The band gap of zinc molybdenum oxide (ZnMoO₄) is 3.22 eV.

CuGa0.3Al0.7O2 has a band gap of about 2.1 eV.